Table 7. Energy gap of some solids
Material	$E_g$ (eV)
ThPt2	0
NiPtSi	0
U2PtC2	0
SmPt2Si2	0
PuPt2	0
PtSn	0
PtTa	0
Pt3In2	0
Tl2Pt3	0
plutonium sesquicarbide	0